Sn4Se3S
Band gap: 0.94 eV

Cu2SrGeS4
Band gap: 2.8 eV